CsHf0.5W1.5O6 is a wide-gap material with a band gap of approximately 3.5 eV.

Take the band gap of calcium pyrovanadate (Ca₂V₂O₇) to be 2.67 eV.